Task: give the experimental result for Ti0.2917Hf0.2917Ta0.2917Nb0.125 (Im-3m, McMillan).
Answer: electron–phonon coupling constant 0.79

Q: What electron–phonon coupling constant has been measured for NbSnNi2 (Fm-3m, McMillan)?
A: 0.61.

Task: give the experimental result for Nb (Im-3m, tunnelling).
Answer: electron–phonon coupling constant 1.22

Task: give the experimental result for RuB2 (Pmmn, polycrystal, McMillan).
Answer: electron–phonon coupling constant 0.45

Task: give the experimental result for La(SiPt)2 (P4/nmm, McMillan).
Answer: electron–phonon coupling constant 0.53

Q: What electron–phonon coupling constant has been measured for V0.1Nb0.9 (Im-3m, McMillan)?
A: 0.74.

Q: What electron–phonon coupling constant has been measured for Au0.25Pd0.75Te2 (P-3m1, McMillan)?
A: 0.62.

Task: give the experimental result for Hf4Ta (P63/mmc, McMillan).
Answer: electron–phonon coupling constant 0.75

Q: What electron–phonon coupling constant has been measured for Mo4Re2Te8 (R-3, ceramic, trigonal Chevrel phase, McMillan)?
A: 0.67.

Q: What electron–phonon coupling constant has been measured for Mo3Sb7 (I4/mmm, McMillan)?
A: 0.59.

Task: give the experimental result for ScOs2 (P63/mmc, hexagonal Laves C14, MgZn2-type, McMillan).
Answer: electron–phonon coupling constant 0.64

Task: give the experimental result for LaIrAs (I41md, McMillan).
Answer: electron–phonon coupling constant 0.58

Task: give the experimental result for HfNbTa (Im-3m, McMillan).
Answer: electron–phonon coupling constant 0.868

Task: give the experimental result for Zr4Rh2O (Fd-3m, polycrystal, McMillan).
Answer: electron–phonon coupling constant 0.73

Q: What electron–phonon coupling constant has been measured for Re0.8Mo0.2 (P63/mmc, McMillan)?
A: 0.72.

Q: What electron–phonon coupling constant has been measured for SrPb3 (P4/mmm, polycrystal, McMillan)?
A: 0.62.